LaTiO3 (Pnma, polycrystal): Sr fraction x (±0.005) in La1-xSrxTiO3 at which the non-metallic (polaronic) antiferromagnetic phase reaches its limit and the transition to a metal begins; the two phases coexist up to x = 0.08 by measurement -> value 0.045 Sr fraction x
CaTiO3 (I4/mcm, 295 K): Approximate Sr fraction x in Ca1-xSrxTiO3 above which the room-temperature structure is cubic rather than tetragonal I4/mcm by measurement -> value 0.95 Sr fraction x
LaRhO3 (Pnma, film, 12 nm): Sr fraction x on the La site at which La1-xSrxRhO3 films strained to SrTiO3 turn from insulating to metallic (the transport gap closes) as x rises by measurement -> value 0.4 Sr fraction x